The valence and conduction bands of PbCrO₄ are separated by around 2.3 eV. How wide is the band gap in LaCrO₃? It's 3.21 eV. The accepted value for the band gap of CrCl₃ is 3.0 eV. The valence and conduction bands of CoCr₂O₄ are separated by 2.5 eV. Bi₂CrO₆ has a 2.05 eV band gap. The band gap of IrCr₃ is 0 eV, as it is metallic.